CsPb2Cl3.57Br1.43 has a 4.1 eV bandgap.

KCl is an insulator whose bandgap is 8.5 eV.

How wide is the bandgap in RhTeCl? It's 0.7 eV.

For CsSnBr2Cl, the bandgap is approximately 2.1 eV.